The energy gap of FeCo is 0 eV, as it is metallic.

Another example is KFeS2, with an energy gap of 0.35 eV.

Take the energy gap of BaFe2(PO4)2 to be about 1.5 eV.

What is the energy gap of Bi3Fe? It has none, as it is a metal.

The energy gap of Al8Fe4Np is 0 eV, as it is metallic.

YbFe4P12 is a metallic conductor, and has no energy gap.